Measured properties

## CaV2O4 (P21/c, monoclinic distorted CaFe2O4-type, 6 K)
Experimental results
magnetic order: antiferromagnetic

## KMnAs (P4/nmm, by neutron diffraction, on a polycrystal)
Experimental results
magnetic order: antiferromagnetic

## NpSb (Fm-3m, in a type-I pattern, by neutron diffraction, on a polycrystal)
Experimental results
magnetic order: antiferromagnetic

## GdCo2Si2 (I4/mmm, of the Gd moments, incommensurate, with k near (0, 0, 0.966), at 20 K, by resonant x-ray diffraction, on a single crystal, for Gd)
Experimental results
magnetic order: antiferromagnetic

## DySi2Ru2 (I4/mmm, of the Dy moments, in a long-period commensurate pattern, from magnetisation, specific heat and resistivity, on a single crystal and a polycrystal, at low temperature, for Dy)
Experimental results
magnetic order: antiferromagnetic

## EuPtSi (P213, cubic LaIrSi-type, 0.3 K)
Experimental results
magnetic order: antiferromagnetic

## CoSn (P6/mmm, by magnetic susceptibility, on a single crystal)
Experimental results
magnetic order: none

## Gd(BO2)3 (C2/c, at low temperature)
Experimental results
magnetic order: antiferromagnetic